The band-gap energy is 3.1 eV for Li0.1Zn0.9Ge1.1Ga0.9N3, 2.21 eV for CuAl0.5Ga0.5Se2, 1.2 eV for ZnGaTe2, 0.4 eV for FeGa2.634Al0.366, 1.8 eV for silver gallium selenide (AgGaSe2), 2.4 eV for CuGa3S5, 0 eV for YbGa5Co, 2.0 eV for Ga0.25Al0.75As, 1.47 eV for GaCuO2 (Pna21) and 0.4 eV for Ga0.6In0.4Sb.